The band gap in Pb0.94Ge0.06Se amounts to about 0.28 eV. Tl0.9In0.9Sn0.1Se2's band gap is around 1.66 eV. E_g(MgSrSnSe₄) = 1.8 eV. The band gap in Ag0.5Ga0.5Ge0.5Se2 amounts to 1.86 eV. The conduction band of In₄SnSe₄ lies about 1.6 eV above its valence band. Consider ZnCd₂Se₃, which has a band gap of 1.99 eV.